| composition | lattice energy [kJ/mol], lab-measured |
|---|---|
| HCO2 (P21/c, give or take 7.8) | 94.6 |